Some typical values of the band gap are 4.32 eV for zinc carbodiimide and 3.37 eV for SnC2(SN)2.